{"formula": "LaRuSiH (P4/nmm)", "source": "experimental", "unit cell": "a = 4.202 Å, c = 7.721 Å"}
{"formula": "Li6HoB3O9 (P21/c)", "source": "experimental", "unit cell": "9.96 Å³ per atom"}
{"formula": "Sr2C2N3 (P63/mmc)", "source": "experimental", "unit cell": "a = 10.379 Å, c = 6.633 Å, 22.10 Å³ per atom"}
{"formula": "PdPbO2 (Imma, powder)", "source": "experimental", "unit cell": "a = 5.46 Å"}
{"formula": "Sr2B8Ru7 (P42/m)", "source": "experimental", "unit cell": "a = 6.444 Å, c = 10.156 Å, 12.40 Å³ per atom"}
{"formula": "C6HN4F3 (P212121, 110 K)", "source": "experimental", "unit cell": "a = 6.327 Å, b = 7.943 Å, c = 14.558 Å, 13.06 Å³ per atom"}
{"formula": "CuH16C6Br4N2O (P21/c, 298 K)", "source": "experimental", "unit cell": "11.28 Å³ per atom"}
{"formula": "La4Ti3O12 (R-3)", "source": "experimental", "unit cell": "a = 5.561 Å, c = 26.24 Å, 12.33 Å³ per atom"}